FeCr₂O₄
Band gap: 2.5 eV

CsVO₃
Band gap: 3.1 eV